Values from experiment

formula, source, value [GPa]
"BiTeI (P3m1, layered trigonal P3m1 phase I): topological quantum phase transition within P3m1, from resistivity minimum", lab-measured, 3
"NbAs (I41md, powder, tetragonal to hexagonal, 300 K): I4_1md to P-6m2 transition", lab-measured, 25